Another example is ZnBi12O20, with a gap of around 2.69 eV. What is the gap of bismuthyl iodide (BiOI)? It is about 1.79 eV. The valence and conduction bands of copper(I) ferrite are separated by approximately 1.5 eV. Bismuth manganite (BiMnO3) (E_g = 0.9 eV) is a semiconductor. Consider LiH3(SeO3)2, which has a gap of 4.9 eV. What is the gap of potassium iodate? It is approximately 4.02 eV.